compound	value (measured) [1 (ratio R/R0)]
Ag (Fm-3m, 295 K): Electrical resistance of silver at a pressure of 1.96 GPa (Bridgman's 1952 pressure scale) divided by its zero-pressure resistance; below 1 means compression lowers it; resistance, not corrected for the sample's change of size	0.936